BaMn2As2's forbidden gap is about 0.86 eV.

Take the forbidden gap of KSnAsS5 to be 2.11 eV.